compound & method & value [mol%] \\
\hline
ZnCu2SiS4 (Pmn21): Solubility limit of Ge on the Si site: the solid solution based on Cu2ZnSiS4 extends up to this mole percent of Cu2ZnGeS4 along the Cu2ZnSiS4-Cu2ZnGeS4 section (equilibration temperature not given in the abstract) & experiment & 50 \\
PbS (Fm-3m): Solid solubility limit of ZnS in rock-salt PbS at 1000 °C: the largest share of Pb replaced by Zn at equilibrium, in mol% ZnS & experiment & 1.5 \\